For Cu6Si6O24H12, the forbidden gap is 3.8 eV.

The valence and conduction bands of CuAlGeSe4 are separated by around 2.25 eV.

The conduction band of Cu2ZnGeS4 (orthorhombic) lies 2.1 eV above its valence band.

The conduction band of CsCu2Br3 lies about 3.89 eV above its valence band.

Consider Cu0.735Ga0.71Ge0.285S2, which has a forbidden gap of approximately 2.11 eV.

Cu3ScS3 is a semiconductor whose forbidden gap is 1.86 eV.

For La5Ti2CuS5O7, the forbidden gap is 1.9 eV.

CuN3 possesses a forbidden gap of about 4.17 eV.

CuGa3Se5 is a semiconductor with a forbidden gap of 1.82 eV.

CuZn is metallic, so its forbidden gap is 0 eV.